- K2Mo6S6 (P63/m): unit cell (measured) a = 8.82 Å, c = 4.44 Å
- Sr2NbAlO6 (Fm-3m): unit cell (measured) a = 7.786 Å
- CdH4C3SBrN3 (Pbcn, 296 K): unit cell (measured) a = 10.825 Å, b = 7.834 Å, c = 17.808 Å, 14.52 Å³ per atom
- Ho2CuTe2S2O14 (P-1, 298 K): unit cell (measured) 13.33 Å³ per atom
- Na3Cr(PO4)2 (C2/c, 296 K): unit cell (measured) a = 8.984 Å, b = 4.991 Å, c = 13.829 Å
- C13H8 (Cc, 296 K): unit cell (measured) 10.47 Å³ per atom
- K2Be2PbF8 (R-3m): unit cell (measured) a = 5.455 Å, c = 20.5 Å, 13.55 Å³ per atom
- FeSi (P213): unit cell (measured) a = 4.487 Å
- Gd3Al7Ag2 (R-3m): unit cell (measured) a = 5.567 Å, c = 26.382 Å, 19.67 Å³ per atom
- SbO2 (C2/c): unit cell (measured) 12.66 Å³ per atom
- SrV2P2O10 (Fdd2, 293 K): unit cell (measured) a = 11.992 Å, b = 15.932 Å, c = 7.222 Å, 11.50 Å³ per atom
- Cu3BiSe2ClO8 (Pmmn): unit cell (measured) a = 6.354 Å, b = 9.63 Å, c = 7.22 Å, 14.73 Å³ per atom
- PrB5IO11 (P21/c, 100 K): unit cell (measured) 14.82 Å³ per atom
- K2ReH9 (P-62m): unit cell (measured) a = 9.599 Å, c = 5.549 Å, 12.30 Å³ per atom
- SrCu2B2O6 (I4/mcm): unit cell (measured) a = 9.001 Å, c = 6.655 Å, 12.25 Å³ per atom
- NH4VOF3 (Pbam, 173 K): unit cell (measured) a = 8.55 Å, b = 11.67 Å, c = 3.836 Å
- SrPtSi3 (I4mm, powder): unit cell (measured) c = 9.889 Å
- EuPdIn4 (Cmcm): unit cell (measured) c = 7.38 Å
- Tb4PtGa12 (Im-3m): unit cell (measured) a = 8.585 Å
- H5C5INCl (P21/m, 295 K): unit cell (measured) 14.63 Å³ per atom
- NdP5O14 (P21/c, 350 K): unit cell (measured) 12.87 Å³ per atom
- ZnAs (Pbca, 100 K): unit cell (measured) a = 5.661 Å, b = 7.277 Å, c = 7.56 Å, 19.46 Å³ per atom
- BaTm2Te4 (Pnma): unit cell (measured) a = 13.568 Å, b = 4.406 Å, c = 15.999 Å, 34.16 Å³ per atom
- Eu2O3 (Ia-3): unit cell (measured) a = 10.868 Å, 16.05 Å³ per atom
- Ag3AsS3 (R3c, 63 K): unit cell (measured) a = 10.768 Å, c = 8.72 Å, 20.85 Å³ per atom
- Li2MnF6 (P-3m1): unit cell (measured) a = 8.42 Å, c = 4.59 Å, 10.44 Å³ per atom
- SiH11C6N2Cl2OF3 (P21/c, 173 K): unit cell (measured) 11.60 Å³ per atom
- Cr3Ir (Pm-3n): unit cell (measured) a = 4.685 Å
- C11H8 (P-1, 173 K): unit cell (measured) 9.82 Å³ per atom
- InP (P63mc, nanostructure): unit cell (measured) a = 4.142 Å, c = 6.801 Å
- In2Te5 (Cc): unit cell (measured) a = 4.39 Å, b = 16.39 Å, c = 13.52 Å
- ScNi2 (Fd-3m): unit cell (measured) a = 6.906 Å, 13.72 Å³ per atom